Measured properties

NaCl (Fm-3m, 300 K): Volume thermal expansion coefficient of NaCl at 300 K under a hydrostatic pressure of 6 kbar (down from 1.1752e-4 1/K at zero pressure) by measurement -> value 1.0299 1e-4 1/K